Measurements on V3AsN (Cmcm, polycrystal, McMillan) yield an electron–phonon coupling constant of 0.54.

Measurements on SrPt4Ge12 (Im-3, polycrystal, McMillan) yield an electron–phonon coupling constant of 0.7.

Measurements on TaTiNbN3 (Fm-3m, McMillan) yield an electron–phonon coupling constant of 0.61.

Measurements on HfIrSi (Pnma, ceramic, orthorhombic Co2Si-type, McMillan) yield an electron–phonon coupling constant of 0.5685.